GaN possesses a bandgap of approximately 3.4 eV. The bandgap in CsGaS3 amounts to 2.78 eV. Ga0.995B0.005Se is a semiconductor whose bandgap is 1.96 eV. UGa3 has a bandgap of 0 eV. It is a metal. Consider BaGa2GeSe6, which has a bandgap of approximately 2.22 eV. The valence and conduction bands of GaAs0.4P0.6 are separated by 2.1 eV.